Consider KLaGeS₄, which has a band gap of 3.4 eV. For KP₁₅, the band gap is around 1.8 eV. What is the band gap of K₂Ce(PO₄)₂? It is 2.46 eV. The band gap is 2.26 eV in K₂Cd₃Te₄, against 1.85 eV in KHgSbSe₃. For KCdCO₃F, $E_g$ = 5.11 eV.